Ba3Sc2Cu2S2O5 has a wider bandgap (3.27 eV) than BaMnSnS4 (1.9 eV).

E_g(Li6PS5Cl) = 3.88 eV.

The valence and conduction bands of CuLa3GeS7 are separated by approximately 2.57 eV.

What is the bandgap of CdGaInS4? It is 2.58 eV.

The bandgap in As2S3 amounts to 2.5 eV.